Table 5. Bandgap of some solids
Material	Eg (eV)
KBr	7.4
KCu4S3	0
K2Cu2GeS4	2.3
K2PtI6	1.36
K4GeP4S12	3.0
K2EuGeSe5	1.84
K6CdTe4	2.51
KAg3Se2	1.0
KHgAs	0.14
K2EuSiSe5	2.0